Measurements on In4Se3 (Pnnm) yield a mean speed of sound of 2 km/s.
Measurements on KMgF3 (Pm-3m, 295 K) yield a mean speed of sound of 4.3 km/s.